| Crystal | Bandgap (eV) |
|---|---|
| Fe₅SiB₂ | 0 |
| Ba₂Mg(BO₂)₆ | 6.97 |
| Fe₂B | 0 |
| CuBS₂ | 3.61 |
| La(CoB)₂ | 0 |
| Pb₄(BO₃)₂SO₄ | 3.65 |
| AlSnBO₄ | 3.73 |
| Nb₃B₄ | 0 |
| B₄Ir₄Tm | 0 |
| Rh₇B₃ | 0 |